GdMo₆Se₈
Energy gap: 0 eV

GdRh₃C
Energy gap: 0 eV

CsCdGdSe₃
Energy gap: 2.6 eV

GdTe
Energy gap: 0 eV